Laboratory data

composition, source, value [1e-4 1/GPa]
"Os (P63/mmc, powder): Slope of the axial ratio c/a with pressure, d(c/a)/dP, between 0 and 25 GPa, from a piecewise linear fit to measured ratios (c/a = 1.57995 at zero pressure); positive means c/a rises on compression", experimental, 1.17
"KBe2BO3F2 (R-3c, powder, 295 K): Mean linear compression coefficient of the a axis, -(da/a0)/dP, under hydrostatic (not uniaxial) pressure from 3 to 10 GPa; negative means a expands while c is compressed. Average of the R-3c and R32 forms, which agree within error", experimental, -5